The conduction band of Cs4GeP4Se12 lies about 2.0 eV above its valence band.

$E_g$(SrZn2P2) = 1.7 eV.